formula, source, value [1e-6 1/atm]
"Al (Fm-3m, 273 K): Fractional decrease of the electrical resistivity of aluminium per atmosphere of hydrostatic pressure, -(1/rho)(d rho/dp) at 0 degC in the low-pressure linear range, corrected for the change in the wire's dimensions (positive means the resistivity falls under compression)", measured, 4.3